Band-gap energy
- Pb3.0SBr2.6I1.5: 2.33 eV
- Pb0.94Ge0.06Se: 0.28 eV
- PbGa4S7: 3.08 eV
- Pb7Sb8S19: 1.4 eV